Measured properties

| compound | value [muB per Ir], experimental |
|---|---|
| Sr2RuO4 (I4/mmm, polycrystal): Approximate effective paramagnetic moment induced per Ir atom substituted for Ru in polycrystalline Sr2Ru1-xIrxO4 at x of about 0.05 (not an ordered moment) | 2 |